Band gap
- AlAs: 2.16 eV
- As4S4: 2.5 eV
- RbEuAsS3: 2.0 eV
- IrAsSb: 0.4 eV
- InAs0.81P0.19: 0.56 eV
- Cu3AsS4: 1.24 eV
- ZnAs2: 0.92 eV
- CoAs2: 0.35 eV
- BaFe4As12: 0 eV
- Tl2Sn(AsSe3)2: 1.08 eV